The forbidden gap is 2.1 eV for MnCdTe₂ and 3.7 eV for Pr₂TeO₆.